Q: What unit cell has been measured for Ca0.995Mg0.005TiO3 (Pnma)?
A: a = 5.435 Å.

Task: give the experimental result for PtBi2 (P31m, trigonal layered).
Answer: unit cell a = 6.571 Å, c = 6.159 Å

Q: What unit cell has been measured for NaZnSb (P4/nmm)?
A: a = 4.44 Å, c = 7.49 Å, 24.61 Å³ per atom.

Task: give the experimental result for LuI3 (R-3, powder).
Answer: unit cell a = 7.395 Å

Task: give the experimental result for SiPt (Pnma).
Answer: unit cell a = 5.577 Å

Task: give the experimental result for Al(PO3)3 (P21/c, powder, monoclinic cyclohexaphosphate with 6-membered phosphate rings, P21/c setting).
Answer: unit cell a = 6.072 Å, b = 15.036 Å, c = 8.182 Å

Task: give the experimental result for Ba2YReO6 (Fm-3m, powder, 295 K).
Answer: unit cell a = 8.399 Å

Task: give the experimental result for RbEu(FeAs)4 (P4/mmm, powder, 295 K).
Answer: unit cell a = 3.89 Å, c = 13.315 Å

Task: give the experimental result for PrCoGe3 (I4mm, 300 K).
Answer: unit cell a = 4.309 Å

Q: What unit cell has been measured for RbCuC2 (P4/mmm, powder)?
A: c = 4.925 Å.

Task: give the experimental result for SiO2 (Fmmm).
Answer: unit cell a = 13.533 Å, b = 17.651 Å, c = 17.925 Å, 19.82 Å³ per atom

Q: What unit cell has been measured for YMn2Ge2 (I4/mmm, powder, 293 K)?
A: c = 10.85 Å.